The accepted value for the bandgap of ScV0.5P0.5O4 is about 3.46 eV.

BiCuSeO is a semiconductor with a bandgap of 0.8 eV.

It takes around 2.8 eV to lift an electron across the bandgap of LaOCuSe.

The bandgap in Sr₂InSbO₆ amounts to 4.2 eV.